The conduction band of europium telluride (EuTe) lies approximately 2.0 eV above its valence band. What is the band gap of Pb0.85Sn0.15Te? It is around 0.11 eV. The band gap of CdSe0.4Te0.6 is 1.4 eV. For caesium bismuth telluride, E_g = 0.1 eV. Ge8Sb2Te11 is a semiconductor with a band gap of 0.58 eV. What is the band gap of titanium(IV) telluride? It has none, as it is a metal. The band gap in MnCd4Te5 amounts to about 1.72 eV. E_g(Cu3YTe3) = 0.72 eV. The accepted value for the band gap of K2Cd3Te4 is about 2.26 eV. Bismuth tellurium chloride (BiTeCl) is characterized by a band gap of 0.7 eV.